Experimental results

composition	unit cell (measured)
Na3UC4O14 (P21/c, 100 K)	14.1 Å³ per atom
ZnS (F-43m)	a = 5.41 Å, 19.8 Å³ per atom
CoPH4ClO3 (Pbca)	a = 7.42 Å, b = 13.08 Å, c = 9.48 Å, 11.5 Å³ per atom
C3H5O2N11 (P-1, 173 K)	10.1 Å³ per atom
BiFeO3 (R3c, powder, rhombohedral distorted perovskite, hexagonal setting, 300 K)	a = 5.58 Å, c = 13.87 Å
BaY2CuO5 (Pnma, 293 K)	a = 12.18 Å, b = 5.66 Å, c = 7.13 Å, 13.7 Å³ per atom
C5H16P2O10N2 (P-1, 193 K)	8.8 Å³ per atom
Ca2Ta2O6F (Fd-3m)	a = 10.42 Å, 12.9 Å³ per atom
C5H5O2 (P21/c, 293 K)	10.3 Å³ per atom
Rb2Se3 (Cmc21)	a = 7.86 Å, b = 10.86 Å, c = 7.98 Å, 34.0 Å³ per atom
Na3Li3Fe2F12 (Ia-3d)	a = 12.39 Å, 11.9 Å³ per atom
TlInP2Se6 (P-1, 175 K)	26.1 Å³ per atom
Cu0.85Fe0.15O (C2/c, doped, monoclinic tenorite)	a = 4.68 Å, b = 3.42 Å
CoCr2O4 (Fd-3m, powder)	a = 8.34 Å
H4C3N (P21/c, 183 K)	9.3 Å³ per atom
Sr2Mn2CuAs2O2 (I4/mmm)	a = 4.08 Å, c = 18.59 Å
H13C6NO4 (P21/c, 100 K)	8.7 Å³ per atom
Na3IrN6O12 (R-3m)	a = 7.97 Å, c = 14.81 Å, 12.3 Å³ per atom
BaPr2CoO5 (Immm)	a = 3.82 Å, b = 5.99 Å, c = 11.85 Å
K2P3H5O11 (C2/c)	12.6 Å³ per atom
K2S3O6 (Pnma)	a = 9.77 Å, b = 5.76 Å, c = 13.63 Å, 17.4 Å³ per atom
CsTmSeCl2O3 (P21/c)	24.6 Å³ per atom
NiAsSe (P213)	a = 5.84 Å
BaCu2Se2 (Pnma)	a = 9.59 Å, b = 4.21 Å, c = 10.77 Å, 21.8 Å³ per atom
Ta (P-4, 120 K)	a = 10.18 Å, c = 5.29 Å, 18.3 Å³ per atom
Ba2SiO4 (Pnma)	a = 7.51 Å, b = 5.77 Å, c = 10.22 Å, 15.8 Å³ per atom
C26H17F2NO4 (P-1, 173 K)	10.1 Å³ per atom
CdP2 (P43212)	a = 5.28 Å, c = 19.81 Å, 23.0 Å³ per atom
Sb2O3 (Pccn)	a = 4.92 Å, b = 12.46 Å, c = 5.42 Å, 16.6 Å³ per atom
Zr2AgPdF11 (C2/m)	15.3 Å³ per atom
Ag2ZnAlF7 (Imma, powder)	a = 7.24 Å, b = 10.14 Å, c = 7.59 Å
C26H12Br4GaO2S12 (C2/c, 293 K)	15.3 Å³ per atom